Bi4MoWO12 possesses a band gap of approximately 2.59 eV.

For bismuth monobromide, Eg = 0.22 eV.

For bismuth tantalate, Eg = 2.7 eV.

The valence and conduction bands of Bi2Te2Se are separated by 0.3 eV.

For bismuth nickel oxide, Eg = 1.1 eV.

Bi(BO2)3 has a 4.55 eV band gap.

The band gap of GeBi4Te7 (0.21 eV) is narrower than that of BiRhO3 (1.3 eV).

What is the band gap of Cs3Sb1.86Bi0.14Cl9? It is 2.88 eV.

How wide is the band gap in calcium bismuth niobate? It's 3.46 eV.